| Compound | Band-gap energy (eV) |
|---|---|
| CsTaGeS5 | 1.99 |
| CsSmGeSe4 | 2.2 |
| Ge7Ir3 | 0 |
| ZnGa2GeN4 | 3.02 |